| Compound | $E_g$ (eV) |
|---|---|
| Tc3W2 | 0 |
| HfGeTe4 | 0.6 |
| Cu2ZnSiTe4 | 1.47 |
| PbTe0.6Se0.35S0.05 | 0.31 |